| Crystal | Band-gap energy (eV) |
|---|---|
| Cd0.56Mg0.44Se | 2.7 |
| Al0.08In1.92Se3 | 1.8 |